The valence and conduction bands of CsSnI2Br are separated by 1.4 eV. The valence and conduction bands of BiI0.3Br0.7 are separated by about 0.2 eV.